Band gap
- CuBi₂O₄: 1.75 eV
- Bi₂YO₄Cl: 2.5 eV